The bandgap is 1.07 eV for SnZrSe3, 1.8 eV for MgSrSnSe4, 2.22 eV for BGGSe, 0.1 eV for Hf0.3Ti0.7Se2, 0.76 eV for SnSe0.9Te0.1, 1.88 eV for lead hexaselenohypodiphosphate (Pb2P2Se6), 1.8 eV for Se (hexagonal), 1.99 eV for ZnCd2Se3, 1.65 eV for KTbSe4 and 2.53 eV for Na4MgGe2Se6.